| Compound | Eg (eV) |
|---|---|
| Sr2ScO3CuSe | 2.95 |
| SrAl2O4 | 6.5 |
| Sr2Ni0.8Zn0.2TeO6 | 3.76 |
| Ba0.5Sr0.5Nb2O6 | 3.4 |
| Sr2FeGe2S6O | 2.24 |
| Sr3.00N0.92O0.060Sb1.00 | 1.15 |
| Sr0.93La0.07TiO3 | 3.15 |
| Ag2SrGeS4 | 1.73 |
| SrHgSnS4 | 2.72 |
| Sr2Si5N8 | 4.68 |